Table 4. Forbidden gap of some solids
Material	Eg (eV)
PbBi0.4Sb1.6Te4	0.16
ytterbium telluride (YbTe)	1.8
ditellurium bromide	0.6
CuTeCl	1.4
Bi2Te1.584S1.416	0.2
VAl(TeO4)2	2.9
Ba2CdTeO6	3.3
MgZn3Te4	2.4
CsZnHoTe3	2.12
NaScTe2	1.2